CoTa1.5Nb0.5O6 (P42/mnm) | experimental | unit cell a = 4.74 Å, c = 9.17 Å
Ca2MgV10H32O44 (C2/m) | experimental | unit cell 10.2 Å³ per atom
CaMnSn (P4/nmm) | experimental | unit cell a = 4.48 Å, c = 7.51 Å, 25.2 Å³ per atom
CoH16C4N2Cl4 (P21/c, 297 K) | experimental | unit cell 12.0 Å³ per atom
Co1.9Mn1.1Ga (F-43m) | experimental | unit cell a = 5.77 Å
C14H18CoN2O5 (P1, 296 K) | experimental | unit cell 11.0 Å³ per atom
C7H9NO6S (P-1, 293 K) | experimental | unit cell 9.7 Å³ per atom
KReF6 (R-3, powder) | experimental | unit cell c = 7.54 Å
Ti0.92Nb0.08 (Cmcm) | experimental | unit cell a = 2.96 Å, b = 5.07 Å, c = 4.69 Å
C25H30N2S (P-1, 293 K) | experimental | unit cell 9.7 Å³ per atom
Sb4Cl2O5 (P21/c, 293 K) | experimental | unit cell 19.5 Å³ per atom
H8C5O (C2/c, 200 K) | experimental | unit cell 8.7 Å³ per atom
CoC2O12N12H14 (P-1, 173 K) | experimental | unit cell 9.3 Å³ per atom
AlFe3 (Fm-3m, 295 K) | experimental | unit cell a = 5.79 Å
K2S2O5 (P21/m) | experimental | unit cell 17.6 Å³ per atom
KRb2ScF6 (P21/c, 150 K) | experimental | unit cell 18.2 Å³ per atom
Cr2CuO4 (I41/amd, 293 K) | experimental | unit cell a = 6.03 Å, c = 7.78 Å, 10.1 Å³ per atom
ErInCu2 (Fm-3m) | experimental | unit cell a = 6.55 Å, 17.6 Å³ per atom
TmRh2Si2 (I4/mmm) | experimental | unit cell a = 4.01 Å, c = 9.85 Å
TaB2 (P6/mmm, polycrystal) | experimental | unit cell a = 3.1 Å, c = 3.22 Å
Zn2Te3O8 (C2/c, powder) | experimental | unit cell b = 5.2 Å
TbNi3Ga2 (P6/mmm, 30 K) | experimental | unit cell a = 8.7 Å, c = 4.12 Å
BaGdFeCuO5 (P4/mmm) | experimental | unit cell a = 3.89 Å, c = 7.69 Å
Ti(CoO2)2 (Fd-3m) | experimental | unit cell a = 8.45 Å
KFeB4O6F3 (P21/c, 298 K) | experimental | unit cell 10.1 Å³ per atom
LiMo2AsO9 (Pmmn, 298 K) | experimental | unit cell a = 5.43 Å, b = 7.6 Å, c = 8.94 Å, 14.2 Å³ per atom
BaCaP2H2O8 (P21/c, 293 K) | experimental | unit cell 11.9 Å³ per atom
Pr4In21Pd10 (C2/m) | experimental | unit cell 20.9 Å³ per atom
GaPH12C3 (P21/m, 150 K) | experimental | unit cell 10.3 Å³ per atom
NiI2 (R-3m, rhombohedral layered, hexagonal setting) | experimental | unit cell a = 3.9 Å
C21H21S (P-1, 296 K) | experimental | unit cell 9.5 Å³ per atom
PbAu2 (Fd-3m) | experimental | unit cell a = 7.93 Å, 20.8 Å³ per atom